Band gap
- InRh₂U₂: 0 eV
- U₃Ni₃Sb₄: 0.27 eV